LuTl3 (Pm-3m) by measurement -> unit cell a = 4.638 Å, 24.94 Å³ per atom
AsS (C2/c) by measurement -> unit cell 25.21 Å³ per atom
FeO (R-3m, 8 K) by measurement -> unit cell a = 3.038 Å, c = 7.559 Å, 10.07 Å³ per atom
Nd26Ru8In9 (P4/mbm, polycrystal) by measurement -> unit cell a = 12.155 Å
TbNiSn (Pnma, powder) by measurement -> unit cell a = 7.146 Å, b = 4.448 Å
C9H5ClOS (P-1, 130 K) by measurement -> unit cell 11.20 Å³ per atom
Ba2InPaO6 (Fm-3m, powder) by measurement -> unit cell a = 8.596 Å
Pd0.848Ni0.152 (Fm-3m, film) by measurement -> unit cell a = 3.829 Å
SrIrO3 (Pnma) by measurement -> unit cell c = 5.6 Å
HoCrO4 (I41/a) by measurement -> unit cell a = 5.002 Å, c = 11.266 Å, 11.74 Å³ per atom
AgInS2 (I-42d) by measurement -> unit cell c = 11.16 Å
CuC4O8N10H12 (P21/c, 296 K) by measurement -> unit cell 9.42 Å³ per atom
VFe (Im-3m) by measurement -> unit cell a = 2.916 Å
CsKMo3O10 (P-1, 293 K) by measurement -> unit cell 16.22 Å³ per atom
AlN (P63mc, film) by measurement -> unit cell c = 4.99 Å
NpP2H2CO8 (Pna21, 193 K) by measurement -> unit cell a = 8.842 Å, b = 9.638 Å, c = 8.663 Å, 13.18 Å³ per atom